Reported measurements

## TmMgGaO4 (R-3m, YbFe2O4-type, Mg/Ga randomly mixed, along c, 2 K)
Lab-measured results
saturation moment per atom: 1 μB